Going from cesium hexabromotitanate (Cs₂TiBr₆) to Ba₂ZrTiO₆, the gap rises from 1.8 eV to 3.3 eV.